Measured properties

Researchers measured PbO (P4/nmm, Hall, 300 K) and found that its electron mobility is 100 cm²/(V s).

When CdSe (P63mc, 300 K) is measured, the electron mobility is 660 cm²/(V s).

Researchers measured Sr0.97La0.03SnO3 (Pnma, film, 300 nm, Hall, 295 K) and found that its electron mobility is 18 cm²/(V s).

Researchers measured Bi2Te3 (R-3m, 7.2e+19 carriers per cm³, in the basal plane, Hall, 295 K) and found that its electron mobility is 150 cm²/(V s).

Researchers measured InAs0.35Sb0.65 (F-43m, 4.2e+16 carriers per cm³, Hall, 300 K) and found that its electron mobility is 46200 cm²/(V s).

When ZnS (F-43m, 295 K) is measured, the electron mobility is 110 cm²/(V s).

Researchers measured Zn0.06Cd0.94S (P63mc, 3.1e+17 carriers per cm³, Hall, 300 K) and found that its electron mobility is 225 cm²/(V s).

When GaAs (F-43m, Hall, 295 K) is measured, the electron mobility is 8000 cm²/(V s).

Researchers measured InAs0.05P0.95 (F-43m, 1.8e+16 carriers per cm³, Hall, 300 K) and found that its electron mobility is 2860 cm²/(V s).

Researchers measured In2O3 (Ia-3, 295 K) and found that its electron mobility is 160 cm²/(V s).

Researchers measured SrTiO3 (Pm-3m, 8.5e+17 carriers per cm³, Hall, 300 K) and found that its electron mobility is 7 cm²/(V s).